Laboratory data

[measured] SiO2 (P3221, polycrystal, 295 K): Pressure derivative of the thermal diffusivity (not conductivity) of polycrystalline alpha-quartz, at room temperature, at pressures up to 33 kbar (positive: rises under compression): value = 4.5 1e-4 cm2/(s kbar)